{"formula": "BaTiO3 (R3m, powder, along c, 175 K): Median linear compressibility -(1/L)dL/dP of the rhombohedral phase along the polar [111] axis (hexagonal c) under hydrostatic pressure up to 2.5 GPa at 175 K; positive means contraction (uncertainty 0.21)", "source": "measured", "value [1/TPa]": 2.74}
{"formula": "Si (Fd-3m, 295 K): piezoresistance coefficient π12 (relative change of the resistivity along [100] per unit of tensile stress along [010]; positive means that it rises) of n-type silicon with 4e16 donors per cm3, at room temperature", "source": "measured", "value [1/TPa]": 430}
{"formula": "Cs4PbCl6 (R-3c): Linear compressibility along the hexagonal a axis, -(1/a)(da/dP), under hydrostatic pressure in the R-3c phase (data from ambient pressure to about 3.4 GPa); positive means a shrinks with pressure", "source": "measured", "value [1/TPa]": 30.6}
{"formula": "AgC4N3 (Ima2, powder): Linear compressibility along c (in the layers; Ima2, c about 6.2 A), -dln(c)/dp, under hydrostatic pressure from 0 to 0.615 GPa; negative means that c lengthens as pressure rises (uncertainty 0.6)", "source": "measured", "value [1/TPa]": -4}
{"formula": "BaTiO3 (R3m, powder, in the basal plane, 175 K): Median linear compressibility -(1/L)dL/dP of the rhombohedral phase along pseudocubic [1-21], perpendicular to the polar axis, under hydrostatic pressure up to 2.5 GPa at 175 K; positive means contraction (uncertainty 0.20)", "source": "measured", "value [1/TPa]": 2.71}